Band gap
- BiCuTeO: 0.4 eV
- Li4WO5: 4.0 eV
- BaTeO3 (P21/m): 3.7 eV
- LiNb0.94Ta0.06O3: 3.87 eV
- VMoO5: 1.6 eV
- BiO2: 2.0 eV
- CsIO3: 4.2 eV
- Lu0.5Yb0.5VO4: 3.66 eV
- LaBiSSeO: 0.5 eV
- NaBiMo1.5W0.5O8: 3.13 eV